Reported measurements

Q: What unit cell has been measured for LaTi0.5Ni0.5O3 (Pnma)?
A: b = 7.86 Å.

Q: What unit cell has been measured for Pb0.552Cd0.273Sr0.175F2 (Fm-3m)?
A: a = 5.772 Å.

Q: What unit cell has been measured for Lu4CdNi (F-43m, powder)?
A: a = 13.219 Å.

Task: give the experimental result for H14C6N5O3 (P-1, 130 K).
Answer: unit cell 8.47 Å³ per atom

Q: What unit cell has been measured for CaZrSi2O7 (C2)?
A: c = 4.686 Å.

Q: What unit cell has been measured for WP2 (Cmc21, 295 K)?
A: a = 3.168 Å, b = 11.165 Å, c = 4.975 Å.

Task: give the experimental result for C8H4N2 (P21/c, 293 K).
Answer: unit cell a = 3.868 Å, b = 7.08 Å, c = 12.127 Å

Q: What unit cell has been measured for WCl6 (R-3)?
A: a = 6.088 Å, c = 16.68 Å, 25.50 Å³ per atom.

Task: give the experimental result for Ce0.114Zr1.886Sb (I4/mmm).
Answer: unit cell a = 4.143 Å, c = 15.87 Å

Task: give the experimental result for Cu0.939Sb0.061 (Fm-3m).
Answer: unit cell a = 3.669 Å

Task: give the experimental result for Gd5Si4 (Pnma).
Answer: unit cell a = 7.474 Å, b = 14.724 Å, c = 7.736 Å, 23.65 Å³ per atom

Q: What unit cell has been measured for C8H8ClNO6 (P-1, 223 K)?
A: 10.37 Å³ per atom.

Q: What unit cell has been measured for SrPSe3 (P21/c)?
A: b = 7.788 Å.

Task: give the experimental result for FeAlO3 (R-3c).
Answer: unit cell a = 4.915 Å, c = 13.404 Å

Task: give the experimental result for Mg0.9Ni0.1O (Fm-3m).
Answer: unit cell a = 4.213 Å

Task: give the experimental result for C8H9Cl2NO4 (P-1, 303 K).
Answer: unit cell 10.96 Å³ per atom